Table 6. Band gap of some solids
Material	$E_g$ (eV)
BaIn2O4	2.8
manganese chromite	2.5
Cs4HgSe4HO0.5	1.7
manganese(III) oxide (Mn2O3)	0.45